The band gap is 0 eV for Pt3Te4 and 0.7 eV for Sm2Te3.